Measured properties

compound	unit cell (experimental)
NbS2 (P63/mmc, 2H)	a = 3.31 Å, c = 11.89 Å
PH3O4 (P212121, 295 K)	a = 4.534 Å, b = 8.273 Å, c = 13.987 Å, 8.20 Å³ per atom
CaTiSiO5 (C2/c)	11.49 Å³ per atom
Al0.8Zn0.2 (Fm-3m, 295 K)	a = 4.033 Å